Measured properties

CaCO3 (R-3c, along c) by measurement -> electronic permittivity 2.17
CdTe (F-43m) by measurement -> electronic permittivity 7.1
CoTiO3 (R-3, ilmenite, in the basal plane, 300 K) by measurement -> electronic permittivity 5.18
KZnF3 (Pm-3m) by measurement -> electronic permittivity 2.17
MoS2 (P63/mmc, along c) by measurement -> electronic permittivity 6.2
Cr2O3 (R-3c, in the basal plane) by measurement -> electronic permittivity 5.73
Te (P3221, in the basal plane) by measurement -> electronic permittivity 23
YTiO3 (Pnma, along c, 25 K) by measurement -> electronic permittivity 3.5